Some typical values of the band gap are 0.97 eV for Ba₃SnSb₂Se₈, 2.25 eV for CsSbS₆, 2.78 eV for Ba₂Sb₂O₂S₃, 1.34 eV for Sb0.4Bi0.6SeI, 0.1 eV for InAs0.4Sb0.6 and 1.0 eV for Li₃Sb (hexagonal).